compound	unit cell (experimental)
BaMn2P2 (I4/mmm, powder, ThCr2Si2-type tetragonal, 300 K)	a = 4.038 Å, c = 13.065 Å
NaMg2Fe3P4H18O26 (P2/c)	9.18 Å³ per atom
Cu2ZnGe0.3Si0.7Se4 (Pmn21, 295 K)	a = 7.84 Å, b = 6.74 Å, c = 6.456 Å
Sb2Pb2O7 (Fd-3m)	a = 10.4 Å, 12.78 Å³ per atom